The band gap is 0 eV for V3In, 3.43 eV for LiMgVO4, 0 eV for TlV6S8, 2.59 eV for Ti0.875V0.125O2, 2.7 eV for YVSe2O8, 3.6 eV for Sr2MgWO6, 0 eV for WB2, 3.5 eV for CsTaWO6, 4.03 eV for Li2W2O7 and 0 eV for MoWC2.